CaRh2 is metallic, so its band gap is 0 eV. CaMg1.42Zn0.58N2 is characterized by a band gap of around 2.8 eV.